Laboratory data

compound	direction of the moments (experimental)
Fe5PB2 (I4/mcm, at 2 K, by magnetometry, on a single crystal)	along c
EuGe3Pd (I4mm, at 2 K, by Mössbauer spectroscopy, on a powder)	in the basal plane
FeNbO4 (P2/c, by neutron diffraction, on a powder)	in the plane of the 4.6 Å and 5.0 Å axes, at 75 ± 15° to the 4.6 Å axis
HoMnO3 (P63cm, of the Mn moments, for Mn)	in the basal plane
PrGa2 (P6/mmm, below 3.5 K, by neutron diffraction)	along a
CeRhIn5 (P4/mmm, of the Ce moments, at 1.4 K, by neutron diffraction, on a single crystal, for Ce)	in the basal plane
CuInTb (P-62m, at 1.5 K, by neutron diffraction)	in the basal plane
FeBr2 (P-3m1)	along c